| Compound | $E_g$ (eV) |
|---|---|
| Gd4Sb3 | 0 |
| Gd4Ti(SeO)4 | 0.38 |
| CaGdAlO4 | 4.5 |
| Gd2CuO4 | 1.41 |
| GdSi2 | 0 |
| Gd2SeO2 | 3.6 |
| CoGe | 0 |
| Pb0.88Ge0.12Se | 0.28 |
| FeGeU | 0 |
| Ge0.946Sn0.054 | 0.61 |